It takes around 2.9 eV to lift an electron across the forbidden gap of Cs2HgSe2. How wide is the forbidden gap in Ba2Hf0.96Zr1.04S6? It's about 1.92 eV. GeHfIr is a metallic conductor, and has no forbidden gap. SrHfO3's forbidden gap is 6.1 eV. Hf3Co(CuS4)2 (E_g = 0.22 eV) is a narrow-gap material. The conduction band of NaHfCuS3 lies around 1.5 eV above its valence band. HfGeTe4 is a semiconductor whose forbidden gap is approximately 0.6 eV. HfS1.66Se0.34 possesses a forbidden gap of about 1.73 eV. HfNb is a metallic conductor, and has no forbidden gap. HfSi2 is a metal (E_g = 0 eV).